Bandgap
- Ag2Mo2O7: 2.63 eV
- Mo: 0 eV